Na2SrGeS4's bandgap is 3.8 eV.

The bandgap of LiSrAlF6 is about 10.4 eV.

It takes 3.15 eV to lift an electron across the bandgap of Sr2GeGa2S6O.

KSrPS4 has a 3.92 eV bandgap.